Table 9. Band gap of some solids
Material	$E_g$ (eV)
Zn₄B₆O₁₃	5.8
LiVO₃	3.1
Cu₂V₂O₇	2.2
CeVO₄	1.8